CsInSn2Se6 is a semiconductor with a band gap of approximately 1.78 eV.

CsPb2Cl0.93Br4.07 exhibits a band gap of around 3.88 eV.

For cesium hexabromoplatinate(IV) (Cs2PtBr6), the band gap is approximately 1.88 eV.

What is the band gap of cesium magnesium triiodide (CsMgI3)? It is 4.8 eV.

Another example is Cs2NaLu0.995Ce0.005Br6, with a band gap of 6.46 eV.

CsNi2Se2 is a metallic conductor, and has no band gap.

Cs2AgF4 is a semiconductor with a band gap of about 2.2 eV.

Going from CsInTe2 to CsCdYSe3, the band gap rises from 2.16 eV to 2.54 eV.

Cesium trichlorostannate has a 2.8 eV band gap.